Experimental results

- ZrW2O8 (P213, alpha, cubic, 300 K): elastic constant C44 (experimental) 27 GPa
- UPt3 (P63/mmc): elastic constant C44 (experimental) 38 GPa
- Bi (R-3m, 290 K): elastic constant C44 (experimental) 12 GPa
- SiO2 (P3121): elastic constant C44 (experimental) 58 GPa
- GeO2 (P42/mnm): elastic constant C44 (experimental) 162 GPa
- NaCl (Fm-3m, 4.2 K): elastic constant C44 (experimental) 13 GPa
- KN3 (I4/mcm): elastic constant C44 (experimental) 8.8 GPa
- Fe0.94O (Fm-3m): elastic constant C44 (experimental) 46 GPa
- KP(HO2)2 (I-42d, 295 K): elastic constant C44 (experimental) 12 GPa
- Mg (P63/mmc, at room temperature, on a single crystal): elastic constant C44 (experimental) 16 GPa
- Mg0.982Mn0.018O2H2 (P-3m1): elastic constant C44 (experimental) 21 GPa
- ZnAg (Pm-3m): elastic constant C44 (experimental) 55 GPa
- Fe0.31Ni0.69 (Fm-3m): elastic constant C44 (experimental) 127 GPa
- Mn0.92Al0.92Ni2.16 (Pm-3m): elastic constant C44 (experimental) 111 GPa
- MoSe2 (P63/mmc): elastic constant C44 (experimental) 19 GPa
- Sn (I41/amd): elastic constant C44 (experimental) 22 GPa
- ZnTe (F-43m): elastic constant C44 (experimental) 32 GPa
- Fe5.023Ga0.972C0.005 (Im-3m): elastic constant C44 (experimental) 122 GPa
- Y3Fe5O12 (Ia-3d, 298 K): elastic constant C44 (experimental) 77 GPa
- NiF2 (P42/mnm, 300 K): elastic constant C44 (experimental) 46 GPa
- Ca0.9988Sr0.0012CO3 (Pnma): elastic constant C44 (experimental) 40 GPa
- Mg2Ge (Fm-3m): elastic constant C44 (experimental) 46 GPa
- CdSe (P63mc, at room temperature, on a single crystal): elastic constant C44 (experimental) 13 GPa
- HgCl (I4/mmm): elastic constant C44 (experimental) 8.6 GPa